Experimental results

composition, source, value [Nb fraction x of the Sn sites]
"BaSnO3 (Pm-3m, powder): Solubility limit of Nb on the Sn site, as x in BaSn1-xNbxO3-d (sampled in steps of 0.05): the lattice parameter rises with Nb up to this x and then stays constant, and Ba2SnO4 appears beyond it", experimental, 0.1